DyMn₂O₅
Band gap: 1.78 eV

EuErCuSe₃
Band gap: 1.79 eV